Values from experiment

Experiments find that Ce3Bi4Pt3 (I-43d, roughly, a Kondo gap, at an unstated temperature) has a band gap of 0.01 eV. Experiments find that Y0.85Dy0.05K0.10VO4 (I41/amd, optical absorption / diffuse reflectance) has a band gap of 3.6 eV. Experiment gives BiOI (P4/nmm, powder, tetragonal, UV-vis diffuse reflectance) a band gap of 1.74 eV. Experiments find that SnO2 (P42/mnm, film, optical transmission) has a band gap of 3.75 eV. Experiment gives Cu2O (Pn-3m, surface, cuprite, time-resolved two-photon photoemission) a band gap of 2.15 eV. Experiment gives AgInTe2 (I-42d) a band gap of 1.03 eV. Experiments find that InSe (P63/mmc, photoluminescence, 12 K) has a band gap of 1.34 eV. Experiments find that Ag2SrSiS4 (I-42m, powder, tetragonal Ag2BaGeS4 type, diffuse reflectance) has a band gap of 2.08 eV.